[experimental] CaSe (Fm-3m, powder, 1273 K): Solubility limit of Pb in rock-salt CaSe at 1273 K: the largest fraction x of the Ca atoms that Pb replaces in Ca1-xPbxSe at thermal equilibrium (the sulfur-free edge, y = 0, of Ca1-xPbxSe1-ySy): value = 0.24 fraction of Ca sites